Some typical values of the bandgap are 0 eV for CeFeGe₃, 2.8 eV for Y₃Fe₅O₁₂, 0.53 eV for TaFeSb, 0.3 eV for BaFe1.79Se3, 0.92 eV for FeTe₂ and 0.55 eV for PbFe₂Te₄.